| Compound | $E_g$ (eV) |
|---|---|
| thulium(III) oxide (Tm2O3) | 5.4 |
| strontium orthovanadate | 3.75 |
| ferrous orthotitanate (Fe2TiO4) | 2.12 |
| magnesium tantalate (MgTa2O6) | 4.28 |